Neodymium ferrite (E_g = 2.06 eV) is a semiconductor.

Take the bandgap of SrNdCuS₃ to be 1.94 eV.